Bi2CrO6 has a 2.05 eV band gap. CrB2 is a metal, with no band gap. Cr3B2 has no band gap: it is a metal. The valence and conduction bands of AgCrO2 are separated by around 1.68 eV.